Values from experiment

## InCrO3 (Pnma, from susceptibility and heat capacity)
Experimental results
Néel temperature: 93 K

## Ca2MnReO6 (P21/c, in a canted A-type pattern, by magnetisation, on a polycrystal)
Experimental results
Néel temperature: 121 K

## CaIrO3 (Cmcm)
Experimental results
Néel temperature: 115 K

## Pt2SnU2 (P42/mnm, roughly, by susceptibility, heat capacity and resistivity)
Experimental results
Néel temperature: 15 K

## CeMg3 (Fm-3m, from susceptibility and heat capacity, on a single crystal)
Experimental results
Néel temperature: 2.6 K

## YMnO3 (Pnma, by magnetic susceptibility, on a single crystal)
Experimental results
Néel temperature: 42 K

## Cs2CuCl4 (Pnma)
Experimental results
Néel temperature: 0.62 K

## CoGdSi (P4/nmm, of the Gd moments, by magnetic susceptibility, on a powder, for Gd)
Experimental results
Néel temperature: 175 K

## Er2Ge2Mg (P4/mbm, roughly, by neutron diffraction)
Experimental results
Néel temperature: 4 K

## YbP (Fm-3m, by specific heat, on a single crystal)
Experimental results
Néel temperature: 0.53 K

## CoI2 (P-3m1)
Experimental results
Néel temperature: 11 K

## Hg2Ru2O7 (Fd-3m, from the heat capacity)
Experimental results
Néel temperature: 108 K